Some typical values of the gap are 0 eV for AgBi, 2.78 eV for Cd2BiVO6, 2.05 eV for Bi2CrO6, 4.43 eV for BiB2O4F, 1.1 eV for BiS2 and 2.88 eV for PbBi2Nb2O9.